La2Rh3Si5
Band gap: 0 eV

LaRu2Si2
Band gap: 0 eV

Al2La
Band gap: 0 eV

LaPt5
Band gap: 0 eV

AlLa
Band gap: 0 eV

Li3PO4
Band gap: 8.0 eV

Li2Cd3(SeO3)4
Band gap: 4.88 eV

Li2SrSnS4
Band gap: 3.1 eV

Li3Sb (hexagonal)
Band gap: 1.0 eV

LiYF4
Band gap: 10.3 eV